Forbidden gap
- TeO3: 3.25 eV
- MgTe: 3.5 eV
- PbTb2Te4: 0.49 eV
- Te3Cl2: 1.52 eV
- Bi2Te2S: 0.22 eV
- NaScTe2: 1.2 eV